Sn3PO4F3 is a wide-gap material. Its band gap is 4.31 eV.

Another example is Sr2Sb2Se3O2, with a band gap of 1.72 eV.